NaSbS2
Band-gap energy: 1.73 eV

Na2ZnSe2
Band-gap energy: 2.9 eV